{"formula": "C6H3ONClF3 (P21/c, 120 K)", "source": "experimental", "unit cell": "11.95 Å³ per atom"}
{"formula": "Pr2(Zn2Ge)3 (P-62m, powder)", "source": "experimental", "unit cell": "a = 7.654 Å, c = 4.098 Å"}
{"formula": "CsNb2BiO7 (Pmc21, powder, 295 K)", "source": "experimental", "unit cell": "a = 11.38 Å, b = 5.423 Å, c = 5.495 Å"}
{"formula": "K3Ni2O4 (Cmcm)", "source": "experimental", "unit cell": "a = 6.04 Å, b = 9.04 Å, c = 10.56 Å, 16.02 Å³ per atom"}
{"formula": "Sm2Co3Ge5 (C2/c, 295 K)", "source": "experimental", "unit cell": "a = 11.202 Å, b = 11.886 Å, c = 5.78 Å"}
{"formula": "Er4FeGa12 (Im-3m)", "source": "experimental", "unit cell": "a = 8.472 Å"}
{"formula": "EuFeRuAs2 (I4/mmm)", "source": "experimental", "unit cell": "a = 4.04 Å, c = 11.465 Å"}
{"formula": "BaMn0.9Ti0.1O3 (R-3m, 9R hexagonal perovskite, hexagonal setting, 300 K)", "source": "experimental", "unit cell": "a = 5.673 Å, c = 20.955 Å"}